Another example is SrCd2P2, with an energy gap of approximately 1.29 eV.

Sr0.98Ba0.02SnO3 (E_g = 3.97 eV) is a wide-gap material.

SrTiN2 is a semiconductor with an energy gap of about 1.63 eV.

SrGeO3 (Pm-3m)'s energy gap is about 2.7 eV.